Measured properties

C14H8CuN6O2 (P-1, 100 K) by measurement -> unit cell a = 4.172 Å, b = 6.963 Å, c = 11.361 Å
BiSbS3 (Pnma) by measurement -> unit cell a = 11.26 Å, b = 3.91 Å, c = 11.19 Å
Bi2O3 (P21/c, monoclinic alpha, P21/c setting) by measurement -> unit cell a = 5.849 Å, b = 8.166 Å, c = 7.51 Å
HoV6Sn6 (P6/mmm, 295 K) by measurement -> unit cell a = 5.516 Å, c = 9.177 Å
FeS2 (Pca21) by measurement -> unit cell a = 5.42 Å, b = 5.42 Å, c = 5.42 Å, 13.27 Å³ per atom
Ti2.576Al1.364Si0.06 (P63/mmc) by measurement -> unit cell a = 5.776 Å, c = 4.635 Å
Na4HgP2 (R-3m) by measurement -> unit cell a = 5.008 Å
Na3La9B8O27 (P-62m) by measurement -> unit cell a = 8.903 Å, c = 8.713 Å, 12.73 Å³ per atom
In0.25Ga0.75N (P63mc, wurtzite) by measurement -> unit cell a = 3.289 Å
SrCaMnRuO6 (Pnma, 295 K) by measurement -> unit cell a = 5.466 Å, b = 7.717 Å, c = 5.458 Å
Al2ZnO4 (Fd-3m) by measurement -> unit cell a = 8.085 Å, 9.44 Å³ per atom
GaMo4Se8 (F-43m, powder, 300 K) by measurement -> unit cell a = 10.175 Å
NaIO3 (Pnma, 293 K) by measurement -> unit cell c = 5.75 Å
PrCuS2 (P21/c) by measurement -> unit cell a = 6.557 Å, b = 7.225 Å, c = 6.868 Å
BaBiO3 (R-3) by measurement -> unit cell a = 6.179 Å, c = 15.039 Å, 16.58 Å³ per atom
CrFeCoO4 (Fd-3m) by measurement -> unit cell a = 8.362 Å